| Crystal | Band gap (eV) |
|---|---|
| GePb4Se5 | 0.35 |
| Pb0.6Ge0.4Se | 0.4 |